For KBa₂Ta₃O₁₀, the forbidden gap is approximately 3.5 eV. Another example is KHfCuSe₃, with a forbidden gap of about 1.3 eV. K₂Hg₆S₇'s forbidden gap is 1.51 eV. KNb₃O₈ is a wide-gap material. Its forbidden gap is about 3.7 eV. KHgC₄ has a forbidden gap of 0 eV. It is a metal. KHfCuS₃ is characterized by a forbidden gap of 1.7 eV.